Q: What optical gap has been measured for WSe2 (P63/mmc, monolayer, 1H monolayer, photoluminescence, 300 K)?
A: 1.62 eV.

Q: What optical gap has been measured for Cs4Cd(BiCl6)2 (R-3m, powder, diffuse reflectance)?
A: 3.33 eV.